Experimental results

CoPt (P4/mmm): Net moment of ferromagnetic L1_0 CoPt averaged over Co and Pt atoms (half the moment per CoPt formula unit); the higher of two quoted experimental values | measured | value 0.98 muB per atom
Fe3C (Pnma, polycrystal, 10 K): Average magnetic moment per atom at 10 K of Fe2CoC, which is cementite with one third of its Fe replaced by Co (the alloy's mean moment, not a change and not the Co atom's own moment) | measured | value 1.23 muB per atom